What is the band gap of EuNiGe3? It has none, as it is a metal. The band gap in Cu2CdGeS2.4Se1.6 amounts to 1.75 eV. For PbGa2GeS6, E_g = 2.37 eV. The valence and conduction bands of Li2Ga2GeS6 are separated by approximately 3.51 eV. Hf5Ge3 has a band gap of 0 eV. It is a metal. Take the band gap of Cu2.07Zn1.06Ge0.86Si0.10Se4 to be 1.36 eV. The band gap of Ge3Rh5 is 0 eV, as it is metallic. ZnGeGaN3 is a wide-gap material with a band gap of around 3.03 eV. Take the band gap of Mg2Ge0.2Si0.8 to be 0.79 eV. For MnCu2GeSe4, the band gap is 1.48 eV.